Some typical values of the band gap are 2.36 eV for cesium antimony bromide (Cs3Sb2Br9), 2.26 eV for CsSnCl1.5Br1.5, 2.4 eV for CsCdCeSe3, 2.57 eV for CsCdDySe3, 0 eV for CsNi2Se2 and 3.77 eV for Cs2SnCl4.25Br1.75.